For NiTa2, the band gap is zero. ErNi0.96Sb possesses a band gap of approximately 0.1 eV. What is the band gap of Ne? It is about 21.58 eV. For Nd, the band gap is zero.